| Crystal | Band gap (eV) |
|---|---|
| EuIr2 | 0 |
| Ba1.9Eu0.1MgSi2O7 | 6.89 |
| LaF3 | 9.7 |
| LaSF | 2.8 |
| BaAlBO3F2 | 7.52 |
| YOF | 7.2 |